Chromium sesquioxide's band gap is approximately 3.4 eV.

The band gap of lanthanum orthochromite (3.21 eV) is narrower than that of dysprosium orthochromite (DyCrO₃) (3.28 eV).

For chromium diantimonide, E_g = 0.16 eV.

Holmium chromite (HoCrO₃) exhibits a band gap of 3.29 eV.

The band gap of chromium germanium carbide is 0 eV, as it is metallic.